Nb2Pt is a metal, with no band gap. For CePt3B, the band gap is zero. LaPt2 is a metallic conductor, and has no band gap. For CaPt3P, the band gap is zero. What is the band gap of Pt2Y3? It has none, as it is a metal. BaPt2Sb2 is a metallic conductor, and has no band gap.